Na0.2K0.8AsSe2 is a semiconductor with an energy gap of 2.07 eV.

Ag3AsS3 is known to have an energy gap of around 2.0 eV.

As is a narrow-gap material with an energy gap of about 0.3 eV.

MgSiAs2 is known to have an energy gap of around 1.83 eV.

NdOs4As12 has no energy gap: it is a metal.

Ag3AsO4 is characterized by an energy gap of 1.55 eV.

For Hg3AsS4Cl, E_g = 2.41 eV.

E_g(Cd3As1.32P0.68) = 0.23 eV.

CdSiAs2's energy gap is approximately 1.55 eV.

Consider GeAs, which has an energy gap of around 0.8 eV.